Laboratory data

When NdScO3 (Pnma, orthorhombic perovskite, along c, 300 K) is measured, the static permittivity is 26. When TeO2 (P41212, in the basal plane, 4 K) is measured, the static permittivity is 21. When BiB3O6 (C2, alpha, monoclinic, along c, 300 K) is measured, the static permittivity is 14. Researchers measured LiMgVO4 (Cmcm) and found that its static permittivity is 9.1. When Pb0.8Sn0.2Se (Fm-3m, 300 K) is measured, the static permittivity is 235. When CaMg(SiO3)2 (C2/c, along b) is measured, the static permittivity is 7.3. When Ba2TbNbCe0.036O6.072 (I4/m, 96% dense) is measured, the static permittivity is 38. When CdAs2 (I4122, in the basal plane, 295 K) is measured, the static permittivity is 17. Researchers measured Pb3O4 (P42/mbc, powder, 300 K) and found that its static permittivity is 20. Researchers measured BaLa2ZnO5 (I4/mcm, polycrystal) and found that its static permittivity is 20. When KNbO3 (Amm2, along c) is measured, the static permittivity is 45. Researchers measured AgGaS2 (I-42d) and found that its static permittivity is 8.4. When Ba5Ta4O15 (P-3m1, powder) is measured, the static permittivity is 30. Researchers measured Mg2Sn0.99Ge0.01O4 (Fd-3m) and found that its static permittivity is 8. When Ca3TaGa1.5Al1.5Si2O14 (P321, along c, 296 K) is measured, the static permittivity is 18. Researchers measured CdS (P63mc, in the basal plane) and found that its static permittivity is 8.3. When BaSr4Ta4O15 (P-3m1) is measured, the static permittivity is 33. When Eu3Ga5O12 (Ia-3d) is measured, the static permittivity is 12. When PbTiO3 (P4mm, along c) is measured, the static permittivity is 34. Researchers measured MgF2 (P42/mnm, along c, at 300 K, by the method of substitution, on a single crystal) and found that its static permittivity is 4.8. When CaCu3Ti4O12 (Im-3) is measured, the static permittivity is 85. When Ca3TaGa3Si2O14 (P321, along c, 296 K) is measured, the static permittivity is 22. When BN (P63/mmc, hexagonal layered (hBN), along c, 300 K) is measured, the static permittivity is 3.5. When La2CuO4 (Cmce, along b, 4.2 K) is measured, the static permittivity is 23.